What is the gap of La3Ni2B2N3? It has none, as it is a metal. For Li3SrMnN3, the gap is approximately 1.11 eV. Bi2O2NCN's gap is 1.8 eV. BeGeN2 is known to have a gap of approximately 4.9 eV. Hafnium chloronitride (HfNCl) is a wide-gap material with a gap of approximately 3.5 eV. The conduction band of C7H8N2O2 lies 2.49 eV above its valence band. The gap in NH4H2PO4 amounts to approximately 6.8 eV. It takes about 3.14 eV to lift an electron across the gap of sodium nitrite. Trithorium tetranitride (Th3N4) possesses a gap of about 1.7 eV. The valence and conduction bands of BN (hexagonal) are separated by around 5.96 eV.